Energy gap
- URu2Al10: 0 eV
- V3Pb: 0 eV
- GaV4Se8: 0.17 eV
- V3B2: 0 eV
- vanadium carbide: 0 eV
- V3Re7: 0 eV
- cesium metavanadate: 3.1 eV
- TaV2: 0 eV
- V2AsC: 0 eV
- Ti0.9375V0.0625O2: 2.91 eV